formula	unit cell (experimental)
C6H4N3Se2S2 (P21/c, 293 K)	9.80 Å³ per atom